As measured, SiO2 (C2/c) is found to have an elastic constant C35 of -39.3 GPa.
Gd2SiO5 (P21/c) was studied experimentally, and its elastic constant C35 equals -6 GPa.